Lithium chloride (LiCl) has a 9.4 eV band gap.

It takes around 4.75 eV to lift an electron across the band gap of cesium cadmium trichloride.

Cs2SnBr4.25Cl1.75 is a wide-gap material with a band gap of 3.33 eV.

The accepted value for the band gap of nickel dichloride (NiCl2) is around 4.7 eV.

Ca3Cu2O4Cl2 is a semiconductor with a band gap of 1.4 eV.

Another example is CsSnBr0.99Cl2.01, with a band gap of about 2.42 eV.